| Material | $E_g$ (eV) |
|---|---|
| Tl2GeTe5 | 0.17 |
| germanium monophosphide (GeP) | 0.9 |
| Cu1.10Ga1.09Ge0.91S4 | 2.49 |
| CuGe2P3 | 0.9 |